CsCu₅S₃ (Eg = 1.41 eV) is a semiconductor. Cesium palladium(IV) bromide (Cs₂PdBr₆) is a semiconductor. Its band gap is 1.6 eV. Cesium auride possesses a band gap of 2.5 eV. The accepted value for the band gap of CsCu₂Br₃ is approximately 3.89 eV. Cs3Bi0.96Sb1.04Br9 has a 2.47 eV band gap. Cs2SnI0.43Cl5.57 has a 3.32 eV band gap. Cesium magnesium chloride (CsMgCl₃) is an insulator with a band gap of 8.5 eV. The valence and conduction bands of CsHfCuS₃ are separated by around 1.7 eV. Cs₂SnP₂Se₆ is characterized by a band gap of 2.06 eV. Consider CsPb₂Br₅, which has a band gap of 3.4 eV.